Cesium hexaiodoplatinate (Cs2PtI6) possesses a band gap of about 1.3 eV. For CsPb2Cl1.77Br3.23, the band gap is 3.91 eV. Cesium tribromocuprate(II) is a semiconductor with a band gap of around 1.8 eV. For CsDyZnS3, $E_g$ = 3.84 eV.